Laboratory data

compound	value (measured) [A per unit x]
AlN (P63mc, film): Slope da/dx of the in-plane lattice constant a of wurtzite Al(1-x)Sc(x)N per unit Sc fraction x on the Al site, from the linear fit a = 3.111 + 0.744x angstrom for epitaxial layers (x up to 0.20); positive means Sc expands a	0.744